The band gap of Ba4Hf1.056Zr2.944S12 is 1.88 eV.

NaZrCuSe3 is characterized by a band gap of about 1.0 eV.